Values from experiment

As measured, MoSe2 (R3m, nanostructure, 1 layer, photoluminescence) is found to have an optical gap of 1.5 eV. V2O5 (Pmmn, polarised optical absorption, along a) was studied experimentally, and its optical gap equals 2.4 eV. Sb2O3 (Pccn, taking the transition as direct, at an unstated temperature, by diffuse reflectance, on a powder) was studied experimentally, and its optical gap equals 3.3 eV. SrCu2O2 (I41/amd, at an unstated temperature, by spectroscopic ellipsometry, on a polycrystal) was studied experimentally, and its optical gap equals 3.3 eV. Cs2TeCl6 (Fm-3m, powder, UV-vis absorption, 300 K) was studied experimentally, and its optical gap equals 3.1 eV. KCeSiS4 (P21/m, powder, diffuse reflectance) was studied experimentally, and its optical gap equals 2.7 eV. As measured, Sn0.97Co0.03O2 (P42/mnm, doped, rutile-type cassiterite, optical transmission) is found to have an optical gap of 4.1 eV. As measured, Sn3PO4F3 (R3, at room temperature, by diffuse reflectance, on a powder) is found to have an optical gap of 4.3 eV. As measured, LaN5Si3 (P212121, as the onset of absorption, at an unstated temperature, by diffuse reflectance) is found to have an optical gap of 4.5 eV. As measured, LiNbO3 (R3c, taking the gap as indirect, at an unstated temperature, by optical absorption, on a near-stoichiometric single crystal) is found to have an optical gap of 4.0 eV. Zr0.8Ti0.2S3 (P21/m, diffuse reflectance) was studied experimentally, and its optical gap equals 1.6 eV. As measured, Sr0.582Ca0.388La0.03SnO3 (Pnma, film, Transmission and reflection) is found to have an optical gap of 4.6 eV.